Rh2O3 (I) and NaRhO2 have band gaps of 1.4 and 1.8 eV, respectively.